Rb2Au2I6 is known to have a band gap of 1.11 eV. $E_g$(antimony selenide iodide) = 1.7 eV. The accepted value for the band gap of InI3 (P21/c) is about 2.71 eV. Thallium selenide iodide (Tl6SeI4) is known to have a band gap of approximately 1.86 eV. Vanadium triiodide is a semiconductor with a band gap of approximately 0.7 eV. For elemental iodine (I), the band gap is around 1.3 eV.